LaCuSb2 has a band gap of 0 eV. It is a metal. The band gap of Li3CuO3 is 0.88 eV. What is the band gap of C16H24Br2Cl2CuN2? It is approximately 2.09 eV. The band gap in Cu2.10Zn1.02Ge0.77Si0.20Se4 amounts to 1.41 eV. Cu2WO4 is a semiconductor. Its band gap is 1.97 eV. Copper tantalum nitride (CuTaN2) is a semiconductor whose band gap is 1.5 eV. What is the band gap of KCu4Se3? It has none, as it is a metal. The band gap in CuBaSiTe3 amounts to about 1.65 eV. The band gap of Cu4SnS4 (0.92 eV) is narrower than that of NaHfCuS3 (1.5 eV).